Table 5. Band-gap energy of some solids
Material	Eg (eV)
Ba3In2O6	2.8
Li2BaGeSe4	2.4
BaAl2B2O7	6.19
BaBiClO2	3.71